The band gap of ScTc2 is 0 eV, as it is metallic. Another example is Lu0.5Tb0.5VO4, with a band gap of approximately 3.0 eV. The conduction band of terbium orthotantalate lies around 4.0 eV above its valence band. Another example is TbMn2O5, with a band gap of around 1.4 eV. CsCdTbSe3 is a semiconductor whose band gap is 2.67 eV. Ta3Si has no band gap: it is a metal.